Ba₂DySbO₆ exhibits a band gap of around 4.52 eV.

Cu₂BaSnSe₂S₂ is a semiconductor. Its band gap is 1.63 eV.